Eg(CsPb2Cl3.57Br1.43) = 4.1 eV. The bandgap in Nd₃WO₆Cl₃ amounts to 3.66 eV. With a bandgap of approximately 4.39 eV, CuAlBrCl₃ is a wide-gap material. Take the bandgap of RhSeCl to be 1.4 eV.